The bandgap is 2.54 eV in Hg7InS6Cl5, against 0.9 eV in In4S5. The accepted value for the bandgap of KBi3S5 is about 1.26 eV. The bandgap in Ag3PS4 amounts to about 2.43 eV.